Table 6. Gap of some solids
Material	$E_g$ (eV)
CeSi2	0
Ce3Cl(SiS4)2	2.77
CeIrAl4Si2	0
Ce	0
Ce3Pt3Sb4	0.08
CeRu2Ge2	0
CeRh3C	0
Cs2NaLu0.995Ce0.005Br6	6.46
CePd2Si2	0
CeFe4P12	0.13